Table 6. Band gap of some solids
Material	$E_g$ (eV)
GePb4Se5	0.35
Sr2MnGe2OS6	3.2